cesium cadmium chloride
Band gap: 4.75 eV

cadmium gallate (CdGa₂O₄)
Band gap: 3.5 eV

KAgCdS₂
Band gap: 1.92 eV

CsCdTbSe₃
Band gap: 2.67 eV